BaGa2SnSe6's energy gap is approximately 1.95 eV.

$E_g$(KSnAs) = 0.65 eV.

What is the energy gap of Cs2SnCl4.86Br1.14? It is approximately 4.03 eV.

Ca2SnS4 has a wider energy gap (2.32 eV) than Cu2ZnSnS0.92Se3.08 (1.19 eV).

$E_g$(K2ZnSn2Se6) = 1.71 eV.

Ba2SnSe3F2 is known to have an energy gap of about 2.49 eV.

CsSnCl2.7Br0.3 is a semiconductor. Its energy gap is 2.71 eV.

U3Cu3Sn4 has an energy gap of 0 eV. It is a metal.

The accepted value for the energy gap of Ag2HgSnS4 is around 1.38 eV.